For RbZn2BBr2O3, Eg = 5.79 eV. The accepted value for the energy gap of PrMnO3 is 1.0 eV. The accepted value for the energy gap of holmium orthoniobate (HoNbO4) is around 4.93 eV. Holmium manganite has a 1.35 eV energy gap. The accepted value for the energy gap of calcium iridate is approximately 0.34 eV. How wide is the energy gap in terbium dioxide? It's 2.0 eV. The conduction band of Cu6Si6O24H12 lies around 3.8 eV above its valence band. Ca5(PO4)2(SiO4) is an insulator with an energy gap of about 5.16 eV. Trinickel bis(orthophosphate) is a wide-gap material whose energy gap is around 4.74 eV. For NiOOH, the energy gap is about 1.75 eV.